The conduction band of BYNO lies 3.8 eV above its valence band. YTaN₂O (Eg = 2.1 eV) is a semiconductor. YPd₃ is a metal (Eg = 0 eV). How wide is the bandgap in Y₄S₃(Si₂O₇)? It's around 3.6 eV. Yttrium palladium bismuthide (YPdBi) exhibits a bandgap of 0.1 eV. YCoC is a metallic conductor, and has no bandgap. For YV₂Al₂₀, the bandgap is zero. For Ir₄Si₁₀Y₅, the bandgap is zero. For YNMO (Y₂NiMnO₆), Eg = 1.68 eV. The bandgap of YMn₂O₅ is 1.21 eV.